RbPb₂Cl₅ is known to have a bandgap of about 4.83 eV.

Rb₃Ti₃P₅O₂₀ and RbCaF₃ have bandgaps of 3.54 and 10.9 eV, respectively.

The accepted value for the bandgap of Rb₂Sn₄S₉ is around 2.56 eV.

Rb₆(PS₅)(P₂S₁₀) possesses a bandgap of approximately 2.3 eV.

Rb₂Te is characterized by a bandgap of 3.3 eV.

For RbCdCO₃F, E_g = 5.35 eV.

It takes approximately 2.81 eV to lift an electron across the bandgap of Rb₂Au₂Cd₂S₄.

Rb₇Sb₃Cl₁₆ has a 3.27 eV bandgap.

RbF has a bandgap of around 10.3 eV.